The band gap in BaZrN2 amounts to 1.97 eV. Take the band gap of BaYSi4N7 to be about 4.9 eV. Barium sulphide (BaS) and Ba1.9Eu0.1MgSi2O7 have band gaps of 3.8 and 6.89 eV, respectively.